Table 2. Forbidden gap of some solids
Material	E_g (eV)
Pb3O4	2.14
CaMnO3	1.55
Ag5Pb2O6	0
CsBa2Nb3O10	3.25